| Material | $E_g$ (eV) |
|---|---|
| Li2MnSn3S8 | 1.28 |
| Cs2SnCl4.25Br1.75 | 3.77 |
| stannous chloride (SnCl2) | 3.9 |
| KSnAs | 0.65 |